Values from experiment

compound, source, band gap [eV]
"SrAlSiH (P3m1, powder, optical absorption)", measured, 0.63
"ZnAs2 (P21/c, exciton line in transmission plus binding energy, 300 K)", measured, 0.98
"EuFeO3 (Pnma, film, spectroscopic ellipsometry)", measured, 2.5
"Ti0.96Gd0.01Nb0.03O2 (I41/amd, doped, anatase, diffuse reflectance)", measured, 2.71
"Ba3GeO (Pnma, ceramic, orthorhombic inverse perovskite, diffuse reflectance, 300 K)", measured, 0.58
"Hf0.98Cu0.02S2 (P-3m1, doped, 1T, CdI2-type, optical absorption, 300 K)", measured, 2.22
"TiO2 (I41/amd, nanostructure, diffuse reflectance, 295 K)", measured, 3.12
"BiGdO3 (Fm-3m, powder, fluorite-type cubic, UV-Vis diffuse reflectance)", measured, 2.25
"PbO (P4/nmm, an indirect gap, at 300 K, by optical absorption, on a single crystal)", measured, 1.94
"GaFeO3 (Pna21, powder, orthorhombic Pna21, UV-vis diffuse reflectance, 300 K)", measured, 2.2
"Bi0.5Na0.5TiO3 (R3c, powder, rhombohedral perovskite, UV-vis absorption)", measured, 3.07
"TiO2 (I41/amd, powder, anatase, UV-VIS-NIR reflection spectroscopy, 300 K)", measured, 3.26
"Rb6Ta4S25 (C2/c, powder, diffuse reflectance)", measured, 2.35
"NaSnP (P63mc, powder, diffuse reflectance)", measured, 0.95
"LaBiSSeO (P4/nmm, polycrystal, diffuse reflectance)", measured, 0.5
"AlN (P63mc, film, 200 nm, spectroscopic ellipsometry, in the basal plane)", measured, 6.25
"TlGaS2 (C2/c, monoclinic layered, 300 K)", measured, 2.46
"In0.821Ga0.179As (F-43m, free-exciton photoluminescence and transmission, 0 K)", measured, 0.54
"Cu2GeSe3 (Cc, optical absorption edge, 300 K)", measured, 0.81
"MoSe2 (P63/mmc, 2H, photoluminescence, 300 K)", measured, 1.14
"CuI (F-43m, film, zinc blende (gamma), UV-Vis absorption, 300 K)", measured, 3.0
"Ge0.825Sn0.175 (Fd-3m, diamond-type random alloy, photoluminescence, 300 K)", measured, 0.38
"Sn0.98Ge0.02Se (Pnma, nanostructure, diffuse reflectance)", measured, 0.91
"SnSe (Pnma, optical absorption edge, 300 K)", measured, 0.91
"EuO (Fm-3m, extrapolated to 0 K, by optical absorption)", measured, 0.95
"WSe2 (P63/mmc, an indirect gap, at an unstated temperature)", measured, 1.25
"BiI (C2/m, ARPES on cleaved (001))", measured, 0.14
"Sn0.995In0.005Se2 (P-3m1, 18-layer polytype, diffuse reflectance)", measured, 1.0
"CuGa0.29In0.71Se2 (I-42d, absorption edge from reflectance and transmittance)", measured, 1.2
"Ni0.98Al0.02O (R-3m, film, optical transmission)", measured, 3.65
"CaTiO3 (Pnma, powder, diffuse reflectance)", measured, 3.24
"In0.8Ga0.2As (F-43m, zinc blende, photoluminescence, 300 K)", measured, 0.52